Laboratory data

Y (P63/mmc): Approximate measured pressure at which hcp Y transforms to the Sm-type (R-3m) structure on compression | measured | value 10 GPa
Eu2O3 (Ia-3, nanostructure, cubic C-type): onset of cubic to hexagonal on compression | measured | value 7.4 GPa
Ti (P63/mmc, powder, 295 K): Pressure at which hcp α-Ti begins to transform to hexagonal ω-Ti (P6/mmm) on compression at room temperature in a nearly hydrostatic argon medium; the transition is complete at 14.9 GPa and ω is retained on release | measured | value 10.5 GPa
Zn(IO3)2 (P21, powder, monoclinic, 300 K): second isosymmetric transition, P21 to P21 | measured | value 8.9 GPa
TaNO (P21/c, powder): Approximate onset pressure, on compression at room temperature, of the sluggish transition of baddeleyite-type beta-TaON (P21/c) to a denser phase assigned as cotunnite-type (Pnma) | measured | value 33 GPa
HgSe (F-43m): Approximate pressure at which semimetallic zinc blende HgSe transforms to the semiconducting trigonal cinnabar structure (P3121/P3221) on compression, seen as a jump in conductivity | measured | value 1.5 GPa
FePd3 (Pm-3m, polycrystal): Zero-pressure bulk modulus B0 (positive: volume falls with pressure) from a Rydberg-Vinet fit, with B' fixed at 4, to the cell volume of an ordered polycrystal under hydrostatic pressure from 0 to 14.5 GPa at room temperature; V0 = 57.23 A^3, and no volume collapse was seen | measured | value 183 GPa
AlN (P63mc, Knoop): Knoop hardness of AlN after conversion from wurtzite to rocksalt, at loads of 25-50 g (approximate; twice that of wurtzite AlN) | measured | value 30 GPa